Values from experiment

formula & method & value [1 (ratio R/R0)] \\
\hline
Ag (Fm-3m, 295 K): Electrical resistance of silver at a nominal pressure of 8.80 GPa (Bridgman's 1952 pressure scale) divided by its zero-pressure resistance; below 1 means compression lowers it; resistance, not corrected for the sample's change of size & experiment & 0.809 \\
Ag (Fm-3m, 295 K): Electrical resistance of silver at a pressure of 2.93 GPa (Bridgman's 1952 pressure scale) divided by its zero-pressure resistance; below 1 means compression lowers it; resistance, not corrected for the sample's change of size & experiment & 0.91 \\